Consider SnS1.88Se0.12, which has an energy gap of 2.01 eV. For Ba2As2Se5, $E_g$ = 1.45 eV.